The band gap of CsHfCuSe3 is 1.2 eV.

HfGe has a band gap of 0 eV. It is a metal.

The accepted value for the band gap of BaHf0.176Zr0.824S3 is about 1.88 eV.

Another example is NaHfCuSe3, with a band gap of 1.3 eV.

Take the band gap of hafnium(IV) nitride (Hf3N4) to be 1.8 eV.

HfMo2 is a metal (Eg = 0 eV).